Ag₇PbP₃S₁₂
Band gap: 2.09 eV

trizinc diphosphide (Zn₃P₂)
Band gap: 1.5 eV

As0.7P0.3
Band gap: 0.28 eV

germanium phosphide (GeP)
Band gap: 0.9 eV